Pb3O4 is a semiconductor with a band gap of 2.14 eV. RbH3(SeO3)2 (Eg = 4.84 eV) is a wide-gap material. RbPb2Nb3O10's band gap is about 2.6 eV. Take the band gap of Sr3GeOS4 to be about 4.1 eV. CuGa0.3Al0.7O2 is known to have a band gap of 2.1 eV. It takes around 1.38 eV to lift an electron across the band gap of Tb4O4Se3.